The gap of Co0.6Zn0.4Fe2O4 is 1.32 eV.

PbFe₂Te₄ is a semiconductor whose gap is around 0.55 eV.

Going from calcium ferrite (CaFe₂O₄) to iron iodate, the gap rises from 1.9 eV to 2.1 eV.

GdFe₂BiO₆ has a gap of 1.8 eV.

The valence and conduction bands of FeGa2.466Al0.534 are separated by 0.35 eV.

For K₂FeGe₃Se₈, the gap is about 1.95 eV.

UFe₄P₁₂ has a 0.05 eV gap.

Gadolinium ferrite (GdFeO₃) has a 2.21 eV gap.

Iron diselenide's gap is 0.9 eV.